The band gap of Ag3AuSe2 (0.9 eV) is narrower than that of RbAuCl4 (2.37 eV).

For Rb2Au2I6, the band gap is approximately 1.11 eV.

Consider K2Au2SnS4, which has a band gap of 2.78 eV.

The band gap of AgTe4Au is 0 eV, as it is metallic.

Ta3Au has a band gap of 0 eV. It is a metal.

Au0.5Pt0.5 is a metal (Eg = 0 eV).

CsAu is a semiconductor whose band gap is 2.5 eV.

Ga0.6In0.4As is a semiconductor with a band gap of about 0.9 eV.

CdAs2 is a semiconductor. Its band gap is around 1.0 eV.